The band gap in Cs3Bi2Br4.48Cl4.52 amounts to 2.78 eV. What is the band gap of Cd₂P₃Cl? It is approximately 1.87 eV. Gd₂Cl₃ is a semiconductor. Its band gap is 0.85 eV. Y₂Cl₃ and DyOCl have band gaps of 1.14 and 5.72 eV, respectively. The valence and conduction bands of SrBiClO₂ are separated by approximately 3.5 eV.